| composition | quadrupole coupling [MHz], experimental |
|---|---|
| LiGaO2 (Pna21, for ⁶⁹Ga, by solid-state NMR, on a powder, for Ga) | 6.2 |
| CaCO3 (Pnma, give or take 0.05, for ⁴³Ca, by solid-state nuclear magnetic resonance, on powdered pearl and coral, for Ca) | 0.25 |
| Al2SiO5 (Pnnm, for ²⁷Al, the larger of two sites' couplings, by nuclear magnetic resonance, on a single crystal, for Al) | 15 |